ScSi is a metal (E_g = 0 eV). ScV0.4P0.6O4 is a wide-gap material whose band gap is around 3.61 eV. For ScNbO4, the band gap is around 4.8 eV. What is the band gap of ScGe2? It has none, as it is a metal. The conduction band of ScV0.1P0.9O4 lies 4.24 eV above its valence band. The band gap of ScGa3 is 0 eV, as it is metallic.